The conduction band of AgRhO2 lies approximately 1.7 eV above its valence band. The conduction band of Ag3PS4 lies about 2.43 eV above its valence band. For KAgCdS2, Eg = 1.92 eV. What is the band gap of Ag3Sn? It has none, as it is a metal. Ag2CO3 is a semiconductor whose band gap is 2.5 eV. AgPbBiTe3 possesses a band gap of about 0.28 eV. The band gap of BiAgOS is 1.5 eV. For K2Ag2Sn2S6, Eg = 2.43 eV. Pb10Ag3Sb11S28 and Cs1.96K0.04AgBiBr6 have band gaps of 1.39 and 1.75 eV, respectively.